Iron monosilicide is a narrow-gap material with a forbidden gap of approximately 0.06 eV.

The forbidden gap of TlFeTe2 (0.42 eV) is narrower than that of cesium sodium iron chloride (Cs2NaFeCl6) (2.07 eV).

Ga4Fe3 is a metallic conductor, and has no forbidden gap.

The forbidden gap is 1.54 eV in iron silicon sulfide (Fe2SiS4), against 1.03 eV in Ba3Fe2O5Cu2S2.

The forbidden gap of CeFeGe3 is 0 eV, as it is metallic.

The forbidden gap of TaFeSb is about 0.53 eV.

$E_g$(Gd2FeSbO7) = 2.15 eV.

The forbidden gap of Bi3Fe is 0 eV, as it is metallic.